Cr is a metal (E_g = 0 eV).

E_g(FeCr2O4) = 2.5 eV.

It takes 1.4 eV to lift an electron across the band gap of HgCr2S4.

The band gap in MnCr2O4 amounts to about 2.5 eV.